For UFe2Si2, the band gap is zero. For USnAu, the band gap is zero. For UTeO, the band gap is zero. For UPd2Si2, the band gap is zero. MnU6 has a band gap of 0 eV. It is a metal. UPt4Ir is a metal (Eg = 0 eV).